Measured properties

| formula | mean speed of sound [km/s], measured |
|---|---|
| Mn1.071Ag0.02Zn0.009Te (P63/mmc) | 2.2 |
| Mg2Si0.49Sn0.5Bi0.01 (Fm-3m, 295 K) | 4 |
| SiO2 (P42/mnm) | 7.9 |
| SrCuSb (P63/mmc, polycrystal, 99% dense, 295 K) | 2.8 |
| Co2SiO4 (Pnma) | 4 |
| LaFe11.4Si1.6H1.6 (Fm-3c, powder, cubic NaZn13-type, 300 K) | 3 |
| Al2SiO5 (Pnnm) | 6.2 |
| Sc0.5Lu0.5AuSn (F-43m) | 2.2 |